Ba3ScInO5Cu2S2 has a wider band gap (2.41 eV) than CuAuSe4 (0.52 eV). Going from BaGdCuSe3 to CsCuCe2S6, the band gap rises from 1.96 eV to 2.0 eV.